| compound | unit cell, measured |
|---|---|
| Nb5Si3 (I4/mcm) | a = 10.02 Å, c = 5.07 Å, 15.9 Å³ per atom |